SmCo₉Si₄ is a metal, with no bandgap. The accepted value for the bandgap of samarium(II) telluride is 0.63 eV. SmHfO₂N possesses a bandgap of about 2.85 eV. Another example is samarium orthoferrite (SmFeO₃), with a bandgap of about 2.06 eV.